Consider Y₂Cl₃, which has a band gap of about 1.14 eV.

Ba₂YInTe₅ has a band gap of about 1.36 eV.

CuYO₂ is known to have a band gap of approximately 3.5 eV.

CoIn₈Y₂ has a band gap of 0 eV. It is a metal.

Cu₃YTe₃ is a semiconductor with a band gap of 0.72 eV.

YS has a band gap of 0 eV. It is a metal.

Eg(Xe) = 9.3 eV.

The accepted value for the band gap of Li₂W₂O₇ is 4.03 eV.

K₃WO₃F₃ (Eg = 4.3 eV) is a wide-gap material.

The conduction band of CuBi(WO₄)₂ lies around 1.8 eV above its valence band.